Table 4. Bandgap of some solids
Material	E_g (eV)
RbAuCl4	2.37
AuAl2	0
CsCdAuS2	3.06
EuAuIn	0
K2Au4CdS4	2.79
AuSn	0
AuPb3	0
UAu2Al	0
AuSb2	0
AuTeI	0.9